| Crystal | Band gap (eV) |
|---|---|
| MoIr | 0 |
| iridium disulfide | 0.9 |